[experimental] Ti3Al (P63/mmc, polycrystal): Equilibrium solubility limit of Si in Ti3Al with about 25 at% Al, as a share of all atoms, against Ti5Si3 precipitation; unchanged from 800 to 1100 °C: value = 1.4 at%